K₄GeP₄S₁₂ ($E_g$ = 3.0 eV) is a semiconductor.

KMnCuTe₂ is characterized by an energy gap of 0.95 eV.